Forbidden gap
- Li6PS5I: 3.91 eV
- LiI: 6.1 eV
- LiBi4Nb3O14: 3.0 eV
- LiZnAs: 1.51 eV